| formula | thermal conductivity [W/(m K)], experimental |
|---|---|
| P (Cmce, along b, 295 K) | 4 |
| SnSb2Te4 (R-3m, subtracted, 320 K) | 0.56 |
| MoS2 (P63/mmc, in the basal plane, 295 K) | 110 |
| GaN (P63mc, 295 K) | 253 |
| AgIn5S8 (Fd-3m, 300 K) | 2.6 |
| Y0.995Nd0.005VO4 (I41/amd, along c, 300 K) | 14.5 |
| ZnSb (Pbca, polycrystal, subtracted, 295 K) | 1.79 |
| LiYF4 (I41/a, along c, 300 K) | 7.2 |
| SrO (Fm-3m, 300 K) | 10 |
| La0.89Fe4Sb12.02 (Im-3, 97% dense, subtracted, 300 K) | 1.63 |
| AgSbSe2 (Fm-3m, 300 K) | 0.44 |
| NaBr (Fm-3m, 300 K) | 2.8 |
| LiYF4 (I41/a, in the basal plane, 300 K) | 5.8 |
| AgTl2I3 (R-3, polycrystal, 96% dense, 300 K) | 0.21 |
| TlAgSe (Pnma, polycrystal, 300 K) | 0.29 |
| Pt0.995Rh0.005As2 (Pa-3, subtracted, 300 K) | 19.4 |